CdSe is a semiconductor. Its band gap is around 1.74 eV. For Cd2P3I, Eg = 1.74 eV. The band gap in CdGeAs2 amounts to 0.53 eV. Cu3Cd2In3S8 has a band gap of 1.43 eV. What is the band gap of AgCd2GaSe4? It is 1.7 eV. CdF2's band gap is about 8.0 eV. Cd4SiS6 has a 2.75 eV band gap. CdP2 possesses a band gap of 2.02 eV. Cu2CdGeSe4 is a semiconductor with a band gap of around 1.2 eV. Zn0.07Cd0.93S (Eg = 2.5 eV) is a semiconductor.